The energy gap is 0 eV for BaNi₂As₂, 1.0 eV for CdAs₂, 0.23 eV for AsP, 2.17 eV for NaSnAsS₄, 0.6 eV for FeAsSe and 0 eV for AgAs₂La.